Values from experiment

GaN (P63mc, film): Approximate rate at which the A1(LO) phonon frequency of GaN1-xPx falls with P fraction x, for x below 0.03 (positive means softening); it includes both alloying and film strain by measurement -> value 268 cm-1 per unit x